E_g(Rb4Pb(PSe4)2) = 2.22 eV. Rb3AuP2Se8 is known to have a band gap of approximately 2.22 eV. With a band gap of around 6.1 eV, rubidium iodide (RbI) is an insulator. Rb2Ba(MoO4)2 possesses a band gap of about 4.4 eV. For plutonium monosulphide (PuS), E_g = 0.24 eV. Pu3S4 has a 0.5 eV band gap. For PuGa3, the band gap is zero. The band gap of PuPt3 is 0 eV, as it is metallic. Pu2TeO2 possesses a band gap of about 0.65 eV. UPtGa5 is a metal, with no band gap.